composition & method & elastic constant C13 [GPa] \\
\hline
Be2SiO4 (R-3) & experiment & 136 \\
SnSe (Pnma) & experiment & 11 \\
Dy (P63/mmc, 295 K) & experiment & 22 \\
Mo5SiB2 (I4/mcm) & experiment & 197 \\
Tb (P63/mmc, 295 K) & experiment & 22 \\
Mg (P63/mmc, at room temperature, on a single crystal) & experiment & 22 \\
Mg0.8Li0.1Sc0.1SiO3 (Pbcn, 295 K) & experiment & 59 \\
Te (P3121) & experiment & 26 \\
Bi2Ga4O9 (Pbam, 295 K) & experiment & 62 \\